Values from experiment

Q: What unit cell has been measured for C10H11NTe (P-1, 294 K)?
A: 11.24 Å³ per atom.

Q: What unit cell has been measured for Gd1.95Ca0.05Zr2O6.975 (Fm-3m, doped, defect fluorite, 295 K)?
A: a = 5.266 Å.

Q: What unit cell has been measured for NiC2(SN)2 (C2/m)?
A: a = 10.476 Å, b = 3.628 Å, c = 6.165 Å.

Task: give the experimental result for K6U5V2O23 (P21/c).
Answer: unit cell 16.65 Å³ per atom

Q: What unit cell has been measured for KMnSb (P4/nmm, powder, 295 K)?
A: a = 4.648 Å.

Q: What unit cell has been measured for Ta2PdS6 (C2/m)?
A: b = 3.27 Å.

Q: What unit cell has been measured for TaCoB (P-62m, powder)?
A: a = 5.926 Å, c = 3.247 Å.

Q: What unit cell has been measured for YbGa0.76Si1.24 (I41/amd, 120 K)?
A: a = 4.096 Å, c = 14.22 Å.

Q: What unit cell has been measured for ErNiSn (Pnma)?
A: a = 7.035 Å, b = 4.437 Å, c = 7.641 Å, 19.88 Å³ per atom.

Task: give the experimental result for Co3Mo3C (Fd-3m, powder).
Answer: unit cell a = 11.07 Å

Q: What unit cell has been measured for NdOs4As12 (Im-3)?
A: a = 8.529 Å.

Q: What unit cell has been measured for ScRu6P4 (P-6m2)?
A: a = 6.9 Å, c = 3.625 Å.

Q: What unit cell has been measured for Er4Ni13C4 (Cmmm)?
A: a = 11.694 Å, b = 11.975 Å, c = 3.856 Å, 12.86 Å³ per atom.

Q: What unit cell has been measured for TbNiGe2 (Cmcm)?
A: a = 4.118 Å, b = 16.399 Å, c = 4.041 Å, 17.06 Å³ per atom.

Q: What unit cell has been measured for YbPb3 (Pm-3m)?
A: a = 4.867 Å, 28.82 Å³ per atom.

Task: give the experimental result for TlGeI3 (Pnma).
Answer: unit cell a = 10.066 Å, b = 4.414 Å, c = 16.359 Å

Q: What unit cell has been measured for Ca2SiO4 (P21/c)?
A: 12.33 Å³ per atom.

Q: What unit cell has been measured for Cu2SnS3 (Cc, 293 K)?
A: 20.06 Å³ per atom.

Q: What unit cell has been measured for NbCoB2 (Pnma)?
A: a = 6.057 Å, b = 3.127 Å, c = 8.215 Å, 9.72 Å³ per atom.

Task: give the experimental result for BBr3 (P63/m).
Answer: unit cell a = 6.406 Å, c = 6.864 Å, 30.49 Å³ per atom

Task: give the experimental result for Li2TiO3 (Fm-3m, 300 K).
Answer: unit cell a = 4.143 Å

Task: give the experimental result for LaNb0.8As0.2O4 (C2/c, 295 K).
Answer: unit cell c = 5.268 Å

Q: What unit cell has been measured for Mg0.9Co0.1O (Fm-3m)?
A: a = 4.217 Å.

Task: give the experimental result for BaSO4 (Pnma, 293 K).
Answer: unit cell a = 8.881 Å, b = 5.454 Å, c = 7.157 Å, 14.44 Å³ per atom

Task: give the experimental result for Na2Te4O9 (Pccn, 298 K).
Answer: unit cell a = 10.454 Å, b = 16.317 Å, c = 10.887 Å, 15.48 Å³ per atom

Q: What unit cell has been measured for Na2ZnPHO5 (P21/c, 298 K)?
A: 11.90 Å³ per atom.

Task: give the experimental result for CH2ON (P21/c).
Answer: unit cell 9.30 Å³ per atom

Task: give the experimental result for CeCuCd (P-62m).
Answer: unit cell a = 7.596 Å, c = 4.116 Å

Q: What unit cell has been measured for La0.25Y0.75FeO3 (Pnma)?
A: a = 5.572 Å, b = 7.665 Å, c = 5.344 Å.

Task: give the experimental result for ZrP2C4N2Cl2O6 (P21/c, 298 K).
Answer: unit cell 21.38 Å³ per atom

Q: What unit cell has been measured for ZrPd2Sn (Fm-3m, powder, cubic MnCu2Al-type full Heusler, 300 K)?
A: a = 6.561 Å.

Task: give the experimental result for CaPdCd2 (Pnma).
Answer: unit cell a = 7.946 Å, b = 8.095 Å, c = 5.547 Å